Table 6. Band gap of some solids
Material	E_g (eV)
Cs2Ga2S5	2.91
ZnCe6Si2S14	1.8